Band gap
- NaLa(WO4)2: 4.07 eV
- Cu2WO4: 1.97 eV
- OsW2: 0 eV
- WS2: 1.35 eV